| composition | bulk modulus [GPa], measured |
|---|---|
| LaSb (Fm-3m, powder) | 71.5 |
| BaMoO4 (I41/a, powder, scheelite) | 56 |
| Ce7Ni3 (P63mc, at room temperature, by x-ray diffraction under pressure, on a powder) | 24.6 |
| GdPd3B0.35 (Pm-3m, powder, cubic, boron-filled Cu3Au type (perovskite-related), 300 K) | 152 |